Take the band gap of La2CrO6 to be about 2.39 eV. For LaCrGe3, the band gap is zero. What is the band gap of CrSbS3? It is 0.9 eV. What is the band gap of Cr2B5? It has none, as it is a metal. Cr3Rh is a metal (E_g = 0 eV). Another example is NdCrO3, with a band gap of 3.1 eV.